| Crystal | Forbidden gap (eV) |
|---|---|
| ThNF | 3.0 |
| Ga0.999Eu0.001N | 3.39 |